What is the gap of iron monoboride (FeB)? It has none, as it is a metal. B2LuOs is a metallic conductor, and has no gap. Ba5(BO3)3F is an insulator with a gap of 5.3 eV. Nickel monoboride is a metal, with no gap. Boron oxide (B2O3) possesses a gap of 9.0 eV. BaBiBS4 (E_g = 2.34 eV) is a semiconductor.